LaCrO3 possesses a band gap of about 3.21 eV.

It takes around 3.71 eV to lift an electron across the band gap of LiLaSiS4.